{"formula": "TiZn2O4 (Fd-3m, powder): Fraction x of the Zn in Zn2TiO4 replaced by Li plus charge-compensating Ti (Li1.33xZn2-2xTi1+0.67xO4, 3 Zn -> 2 Li + 1 Ti) at which the face-centred cubic spinel gives way, with rising x, to a primitive cubic spinel with Li and Ti ordered on the octahedral sites; with less Li the solid solution stays face-centred like the host", "source": "experimental", "value [fraction of Zn replaced (x)]": 0.5}